The energy gap is 0.2 eV for GeSbBiTe₄, 0 eV for iridium ditelluride, 1.77 eV for GaSe0.32Te0.68 and 1.27 eV for Ga₂SeTe₂.